The bandgap of Si6O3H6 is approximately 2.6 eV.

Ti0.9375V0.0625O2's bandgap is 2.91 eV.